Table 1. Band gap of some solids
Material	E_g (eV)
ZnBaOS	3.9
InGaZnO4	3.5
La2TiZnO6	3.9
Cd0.37Zn0.63Se	2.23
ZnSnP2 (chalcopyrite)	1.66
ZnSnAs2	0.7